What is the band gap of CuCr₂S₄? It has none, as it is a metal.

CrFeO₃'s band gap is about 1.67 eV.